Experimental results

Q: What unit cell has been measured for NaSn5 (P-421m)?
A: a = 6.285 Å, c = 8.794 Å.

Q: What unit cell has been measured for TaTe4 (P4cc)?
A: a = 6.514 Å, c = 6.809 Å, 28.89 Å³ per atom.

Task: give the experimental result for Li8SbSn2 (R-3m, trigonal, ordered bcc-derived, Li8Pb3-related, hexagonal setting, 290 K).
Answer: unit cell a = 4.696 Å, c = 31.536 Å

Q: What unit cell has been measured for BaCd2As2 (P-3m1, powder)?
A: a = 4.492 Å, c = 7.689 Å.

Q: What unit cell has been measured for NaPr2OsO6 (P21/c, 294 K)?
A: 13.06 Å³ per atom.

Q: What unit cell has been measured for CrTa3S6 (P6322, 293 K)?
A: a = 5.715 Å, c = 12.175 Å.

Q: What unit cell has been measured for C14H18CoN2O5 (Pm, 273 K)?
A: 11.51 Å³ per atom.

Task: give the experimental result for C14H18CoN2O5 (P1, 296 K).
Answer: unit cell 11.14 Å³ per atom

Q: What unit cell has been measured for Cu2CdGeS4 (Pmn21, powder)?
A: c = 6.301 Å.

Q: What unit cell has been measured for C4H10N4O2 (P21/c, 295 K)?
A: a = 4.883 Å, b = 5.197 Å.

Q: What unit cell has been measured for Nb2P5 (Pnma, orthorhombic high-pressure phase, quenched, Pnma setting, 150 K)?
A: a = 16.727 Å, b = 3.345 Å, c = 7.909 Å.

Task: give the experimental result for CaTiO3 (Pnma).
Answer: unit cell a = 5.437 Å, b = 7.642 Å, c = 5.381 Å, 11.18 Å³ per atom

Task: give the experimental result for TiNiSn (F-43m, powder).
Answer: unit cell a = 5.935 Å

Q: What unit cell has been measured for Ce2Rh3Ga (R-3m, polycrystal)?
A: c = 11.944 Å.

Task: give the experimental result for NdFeAsO (P4/nmm, powder, tetragonal ZrCuSiAs type, 300 K).
Answer: unit cell a = 3.968 Å, c = 8.583 Å

Task: give the experimental result for NaSn4P3O12 (R3c, 293 K).
Answer: unit cell a = 9.594 Å, c = 24.186 Å, 16.06 Å³ per atom